Some typical values of the band gap are 2.74 eV for C24H26N2O2S2, 0 eV for CaC6, 0 eV for yttrium dicarbide, 0 eV for C2CoTh, 5.47 eV for C (diamond) and 3.37 eV for SnC2(SN)2.